Ca2MgSi2O7
Band gap: 7.0 eV

Mg(SbO3)2
Band gap: 4.05 eV